Laboratory data

C6H6Cl6FeO9Ru2 (P-1, 120 K) was studied experimentally, and its unit cell equals a = 6.91 Å, b = 11.773 Å, c = 12.556 Å.

As measured, TiSi2 (Fddd) is found to have a unit cell of a = 4.8 Å, b = 8.27 Å, c = 8.55 Å.

As measured, CaSO4 (Cmcm) is found to have a unit cell of a = 6.998 Å, b = 6.245 Å, c = 7.006 Å, 12.76 Å³ per atom.

TlV2AgO6 (C2/c) was studied experimentally, and its unit cell equals 15.63 Å³ per atom.

As measured, FeS2 (Pa-3, 143 K) is found to have a unit cell of a = 5.414 Å.

Cu0.01Bi2Se3 (R-3m) was studied experimentally, and its unit cell equals a = 4.14 Å, c = 28.634 Å.

MnC4BrO4 (P21/c) was studied experimentally, and its unit cell equals 17.16 Å³ per atom.

As measured, SmMnO3 (Pnma) is found to have a unit cell of a = 5.865 Å, b = 7.48 Å, c = 5.369 Å, 11.78 Å³ per atom.